Measured properties

CuInSe2 (I-42d) by measurement -> order-disorder temperature 1083 K